formula, source, value [A]
"LaRhO3 (Pnma, film, 12 nm): In-plane pseudocubic lattice parameter with 50% of La replaced by Sr, in a film relaxed on LaAlO3; down from 3.91 A in undoped LaRhO3", experimental, 3.89
"Sr(FeAs)2 (I4/mmm, 250 K): Site-averaged (Sr,Ca)-As distance at 250 K with 67% of the Sr in SrFe2As2 replaced by Ca, down from 3.2677 A in pure SrFe2As2", experimental, 3.2062
"BaFeO3 (Pm-3m, powder, 1173 K): Cubic lattice constant at 900 degC in air of strongly oxygen-deficient BaFeO3-δ with 5% of the Fe replaced by In (it is rhombohedral at room temperature)", experimental, 4.1413
"Ce (Fm-3m): Lattice constant c of monoclinic alpha''-Ce at 56 kbar, in the two-atom body-centred (I2/m) cell, not the later four-atom C2/m cell", experimental, 3.169
"BiI (C2/m, 310 K): Lattice constant a of beta-Bi4I4 (C2/m, single-layer stacking) at 310 K; 0.143 A longer than the 14.251 A of alpha-Bi4I4 (C2/m, double-layer stacking) at 300 K", experimental, 14.394
"LaMnO3 (Pnma, 295 K): Mn-O bond length at room temperature with 25% of Mn replaced by Ni, fitted as one shell of six oxygens; undoped LaMnO3 in the same study has a Jahn-Teller split of four bonds at 1.94 A and two at 2.21 A", experimental, 1.95
"MnO2 (Pnma): Mean Mn-O bond length of MnO2 in the rutile structure (pyrolusite) at room conditions, against 1.8972 A in Pnma ramsdellite from the same specimen: 0.010 A shorter in rutile", experimental, 1.8871
"RuO2 (P42/mnm, powder): Mn-Ru distance between edge-sharing octahedra (along c) in rutile RuO2 with 41% of the Ru replaced by Mn; the matching Ru-Ru distance in undoped RuO2 is 3.102 A in the same work", experimental, 2.99
"V2O3 (R-3c): V-V distance across the shared octahedral face (the pair along hexagonal c) in the antiferromagnetic insulating state (monoclinic, below about 155 K), lengthened from 2.697 A in the paramagnetic corundum metal", experimental, 2.745
"InTe (I4/mcm, powder, 80 K): Mean distance from Se to its second shell, the four eight-coordinated In+ atoms, in InTe0.9Se0.1 (10% of Te replaced by Se) at 80 K; uncertainty 0.035 A", experimental, 3.557
"WO3 (P21/c, film): Spacing of the (200) planes (P21/n indices) in a monoclinic WO3 film with nominal 5 wt% Zn, essentially unchanged from 3.677 A in the undoped film", experimental, 3.676
"CdI2 (R3m, 4-layer polytype): In-plane lattice constant a of CdI2 in the P63mc (4H) stacking, two I-Cd-I layers per cell; the value for that phase itself, not a difference from R3m", experimental, 4.25
"Al (Fm-3m, film, 295 K): Nearest-neighbour Ti-Al distance around substitutional Ti in fcc Al with 10 at.% Ti, at room temperature (absolute bond length, +/- 0.007 A)", experimental, 2.8
"NbPO5 (Pnma): Lattice constant a (= b) of the tetragonal P4/n polymorph of NbPO5 (the value in that phase itself, not a difference from the Pnma phase)", experimental, 6.3873
"AlPO4 (P3121): Lattice constant c of low-cristobalite AlPO4 (C2221, 4 formula units per cell), the value itself and not a difference; berlinite (3 formula units per cell) has a = 4.944 A and c = 10.950 A", experimental, 6.999
"TiZnO3 (R-3, powder): Lattice constant c (hexagonal axes) of ZnTiO3 in the LiNbO3-type R3c phase recovered from high pressure; smaller than the 13.927 A measured for the ilmenite R-3 phase", experimental, 13.718
"CaIrO3 (Cmcm, powder): Lattice constant c (Cmcm) under 5.40 GPa at room temperature, down from 7.3021 Å at zero pressure", experimental, 7.2496
"NiS (R3m, 293 K): Lattice constant a at 293 K of NiS in the NiAs-type (P63/mmc) structure instead of R3m millerite", experimental, 3.4395
"CdO (Fm-3m, powder, 295 K): Nearest-neighbour Cd-O distance in CdO with 50% of the Cd replaced by Ca, at room temperature (2.347 A in pure CdO)", experimental, 2.364
"MnBiO3 (C2/c, 4.8 K): Lattice constant c of BiMnO3 in the ferromagnetic state at 4.8 K (9.878 A in the paramagnetic state at 300 K; the difference includes ordinary thermal expansion, and no anomaly was resolved at the Curie point)", experimental, 9.879
"AlB2 (P6/mmm, polycrystal, 295 K): Period c along [0001] at room temperature of the AlB2/MgB2 superlattice with one Al plane alternating with one Mg plane (n = 1, ordered MgAlB4; the doubled cell holds one AlB2 and one MgB2 layer)", experimental, 6.711
FeSe2 (Pnnm): Lattice constant b (Pnnm) under 17.3 GPa at room temperature (5.787 A at ambient pressure), experimental, 5.581
"AlF3 (R-3c, powder, 295 K): Hexagonal lattice constant c when compressed to 18.3 GPa (12.4456 Å at zero pressure)", experimental, 12.399
"Ga2O3 (C2/m): Nearest-neighbour Sn-O distance around dilute Sn in beta-Ga2O3, with Sn found on the octahedral (6-fold) Ga site rather than the tetrahedral one", experimental, 2.03
"Au (Fm-3m, 295 K): Cubic lattice constant of fcc gold under a hydrostatic pressure of 0.2 GPa (ruby gauge, helium medium, room temperature); the lowest-pressure point of a compression run", experimental, 4.078
"ScN (Fm-3m, film, 130 nm, in the basal plane): In-plane lattice constant of an epitaxial ScN(001) film on MgO after carbon-ion implantation (about 1e15 cm-2, 35 keV), essentially unchanged from 4.50 A before implantation", experimental, 4.49
"K2PdBr4 (P4/mmm, 290 K): Mean Pd–halogen bond length over the shared Br/Cl site in K2PdBr1.43Cl2.57 (64% of Br replaced by Cl), shorter than the 2.444 Å of pure K2PdBr4", experimental, 2.375
"CsBr (Pm-3m, film): Nearest-neighbour Cs-Br distance in CsBr grown as an epitaxial film in the rocksalt (NaCl-type, beta) structure, in place of its normal CsCl-type structure", experimental, 3.62
"C2H8N2 (P21/c, 293 K): Lattice constant c of the pressure-frozen P21/c polymorph of 1,2-diaminoethane (later named phase III, distinct from the ambient-pressure form) under 0.3 GPa at 293 K", experimental, 7.167
"InTe (I4/mcm, powder, 80 K): Mean distance from Se on a Te site to its second shell, the four eightfold-coordinated In+ ions, with 10% of the Te in InTe replaced by Se (uncertainty 0.035 A; a strongly disordered shell)", experimental, 3.557
"WO3 (P21/c): Measured lattice constant a of the tetragonal P4/nmm phase of WO3, at high temperature (the phase exists above about 900 degC)", experimental, 5.29
"BaS (Fm-3m): Cubic lattice constant of rock-salt BaS compressed to a pressure of 5 GPa, down from 6.39 A at zero pressure", experimental, 6.16